For Tb₄GaSbS₉, the band gap is about 2.44 eV.

PbSb is a metal, with no band gap.

What is the band gap of Eu(CdSb)₂? It is around 0.52 eV.

HoNiSb has a 0.15 eV band gap.